composition, source, value [at% Zn]
"Mn4Al11 (P-1, polycrystal, 673 K): Solid-solubility limit of Zn in Mn4Al11 at 400 °C: the most Zn that the phase dissolves, as a percentage of all its atoms (saturated phase about Al70Mn26Zn4; microprobe error about 2 at%)", lab-measured, 4